LaCoAsO is a metallic conductor, and has no gap. The gap of GeLaPt is 0 eV, as it is metallic. The valence and conduction bands of LaBiFe2O6 are separated by 2.17 eV. LaRu2 has a gap of 0 eV. It is a metal.